Reported measurements

formula, source, standard entropy [J/(mol K)]
"SiO2 (C2/c, powder, 298.15 K)", lab-measured, 40.38
"K4CaSi6O15 (Pc, powder, ambient-temperature monoclinic polymorph, 298 K)", lab-measured, 524.4
"CuCl2 (C2/m, 298.15 K)", lab-measured, 108.1
"PbCl2 (Pnma, 298.15 K)", lab-measured, 136